Consider Y2Cl3, which has a band gap of about 1.14 eV. With a band gap of 3.62 eV, RbPb2Cl2Br3 is a wide-gap material. How wide is the band gap in Ba1.724H2.447Cl? It's 3.1 eV. Going from Cs2SnCl5.11Br0.89 to DyOCl, the band gap rises from 4.42 eV to 5.72 eV. The band gap of Cs3Sb0.48Bi1.52Cl9 is about 2.88 eV. Going from Nb3Cl8 to Bi4Cl3IO4, the band gap rises from 1.12 eV to 2.24 eV. The band gap of Cs3Sb1.7Bi0.3Cl9 is 2.85 eV. With a band gap of 2.63 eV, Hg3Te2Cl2 is a semiconductor.